With a band gap of about 4.59 eV, Ba2Cd(BO2)6 is a wide-gap material. Zn0.83Cd0.17Se's band gap is around 2.49 eV. The valence and conduction bands of CdP4 are separated by approximately 1.0 eV. For CsAgCdS2, the band gap is 2.42 eV. Another example is Na6Cd7S10, with a band gap of 2.62 eV. CsCdTbSe3 possesses a band gap of 2.67 eV.